The band gap is 0 eV for BiPt, 2.63 eV for ErV2BiO8, 0 eV for DyBi, 1.91 eV for C8H22N2OBi2I8, 0.4 eV for LiMgBi, 2.17 eV for LaBiFe2O6, 0.1 eV for CsBi4Te6, 0.29 eV for Pb7Bi4Se13, 2.61 eV for TmV2BiO8 and 1.78 eV for Bi4BrI3O4.